| Compound | $E_g$ (eV) |
|---|---|
| Mn0.47Zn0.53SiN2 | 3.8 |
| MnS₂ | 2.0 |
| MnNb₃S₆ | 0 |
| Sr2Ti0.6Mn0.4O4 | 1.8 |
| Mn0.55Zn0.45GeN2 | 2.6 |
| Mn(SbO₂)₂ | 2.65 |